Going from Ga0.877In0.123As0.112Sb0.888 to NaInS0.5Se1.5, the gap rises from 0.58 eV to 2.48 eV.

For Li2In2GeS6, $E_g$ = 3.45 eV.

For InMo3Se3, the gap is zero.

Ga0.6In0.4Sb is a narrow-gap material whose gap is about 0.4 eV.

U2RhIn8 is a metallic conductor, and has no gap.

CdGaInS4 ($E_g$ = 2.58 eV) is a semiconductor.

It takes 0.1 eV to lift an electron across the gap of Ba4In8Sb16.

Sr2InO3CuS is a semiconductor. Its gap is about 2.29 eV.

For La2Ni2In, the gap is zero.